How wide is the gap in Ga2.5As1.5Se1.5? It's 1.6 eV. The accepted value for the gap of silicon monoarsenide (SiAs) is 1.45 eV. The gap of RbEuAsS₃ is around 2.0 eV. The accepted value for the gap of AsP is 0.23 eV. Uranium diarsenide (UAs₂) has a gap of 0 eV. It is a metal. The valence and conduction bands of K₃Sm(AsS₄)₂ are separated by 2.2 eV. The gap in Pb₉As₄S₁₅ amounts to around 1.6 eV. Arsenic selenide and tetraarsenic tetrasulfide have gaps of 2.1 and 2.5 eV, respectively. Li0.2Na0.8AsSe2 is characterized by a gap of approximately 1.57 eV.